Laboratory data

- BaNpPH2O7 (P21/c): unit cell (measured) 13.16 Å³ per atom
- CaAuIn2 (Cmcm): unit cell (measured) a = 4.564 Å, b = 10.748 Å, c = 7.597 Å